CeNiSi2 has no band gap: it is a metal. The valence and conduction bands of Sr2Ni0.8Zn0.2TeO6 are separated by approximately 3.76 eV. The band gap of LuNi2B2C is 0 eV, as it is metallic. NdNiO3 has a 0.2 eV band gap. For LaNiSn, the band gap is zero. For CsNiCl3, E_g = 3.51 eV.